According to lab measurements, CeCu2Ge2 (I4/mmm, of the Ce moments, from the magnetisation, on a polycrystal, for Ce) has a Néel temperature of 4.2 K.
In the laboratory, NiF2 (P42/mnm, on a bulk sample) shows a Néel temperature of 73 K.